Gd3WO6Cl3 is characterized by a bandgap of 3.65 eV.

Another example is Sr2Sb2O7, with a bandgap of 4.0 eV.